The band gap of Bi4ClI3O4 is 1.81 eV. The band gap of cobalt chloride is around 3.35 eV.